Laboratory data

Q: What unit cell has been measured for BiRhO3 (Pnma, powder)?
A: a = 5.81 Å, b = 7.772 Å, c = 5.351 Å.

Task: give the experimental result for Sb8Pb5S17 (C2/c).
Answer: unit cell 25.46 Å³ per atom

Task: give the experimental result for Ti0.667Nb0.667Ta0.667FeC (P63/mmc, 211 MAX phase, hexagonal).
Answer: unit cell a = 3.094 Å, c = 13.682 Å

Task: give the experimental result for Tl3FeCl5 (I4/mcm).
Answer: unit cell a = 8.4 Å, c = 14.738 Å, 28.89 Å³ per atom